Table 4. Band gap of some solids
Material	E_g (eV)
Nb3Se12I	0.2
silver(I) iodate (AgIO3)	3.4
thallium selenide iodide (Tl6SeI4)	1.86
La2IOs2	0
potassium iodate	4.02
lithium iodate (LiIO3)	4.37